The band gap in Ge₃₀P₁₆Te₈ amounts to approximately 0.62 eV. Consider EuGa₂Te₄, which has a band gap of 1.1 eV.